{"formula": "CaWO4 (I41/a, 4.2 K)", "source": "measured", "elastic constant C11 [GPa]": 150.6}
{"formula": "Fe0.21Ni0.79 (Fm-3m)", "source": "measured", "elastic constant C11 [GPa]": 241}
{"formula": "VN (Fm-3m, film)", "source": "measured", "elastic constant C11 [GPa]": 533}
{"formula": "CsP(HO2)2 (P21/m)", "source": "measured", "elastic constant C11 [GPa]": 28.83}